Band gap
- strontium orthovanadate (Sr3V2O8): 3.75 eV
- ZrV2: 0 eV
- GaV: 0 eV
- V3Sb2: 0 eV
- rubidium metavanadate: 3.1 eV
- trilithium vanadate (Li3VO4): 3.87 eV
- Lu0.5Dy0.5VO4: 3.64 eV
- Sr4V2(Se2O7)3: 2.66 eV
- chromium(III) vanadate (CrVO4): 2.6 eV
- trivanadium pentoxide (V3O5): 0.62 eV